Measured properties

| composition | unit cell, experimental |
|---|---|
| TlAgTeO3 (Iba2) | c = 5.166 Å |
| Cd0.954Al0.046O (Fm-3m, film) | a = 4.68 Å |
| Eu1.02Ca1.98InGe2.87Sn1.13 (Pnma, orthorhombic, (Eu,Ca)3In2Ge3 type, 300 K) | a = 7.497 Å, b = 4.485 Å, c = 23.819 Å |
| CuP2H4O4 (P21/c, 270 K) | 10.84 Å³ per atom |
| Sb2Pd (Pa-3) | a = 6.458 Å, 22.45 Å³ per atom |
| AgSn0.8Bi0.2Se2 (Fm-3m) | a = 5.718 Å |
| H12C6NClO2 (P212121, 173 K) | a = 7.02 Å, b = 7.452 Å, c = 15.213 Å, 9.04 Å³ per atom |
| Cu3Sb0.96In0.04Se4 (I-42m, 98.8% dense) | a = 5.653 Å, c = 11.253 Å |
| TaS2 (P63/mmc, powder) | a = 3.315 Å, c = 12.06 Å |
| YNiAl (P-62m) | a = 7.039 Å |
| CoI2 (P-3m1) | a = 3.96 Å |
| KPH3O4F (P21/c, 150 K) | 11.34 Å³ per atom |